With a band gap of about 2.62 eV, Cu2BaSiSe4 is a semiconductor.

What is the band gap of Ce2Rh3Si5? It has none, as it is a metal.

The valence and conduction bands of EuCu2SiS4 are separated by 2.36 eV.

Li2PbSiS4 is characterized by a band gap of approximately 2.51 eV.

The conduction band of Ca2Si lies 0.9 eV above its valence band.

NpNiSi2 is a metallic conductor, and has no band gap.

Y5Si3 has a band gap of 0 eV. It is a metal.

The conduction band of Tl2SiS3 lies 2.6 eV above its valence band.

For ThIrSi, the band gap is zero.

VSi2 has a band gap of 0 eV. It is a metal.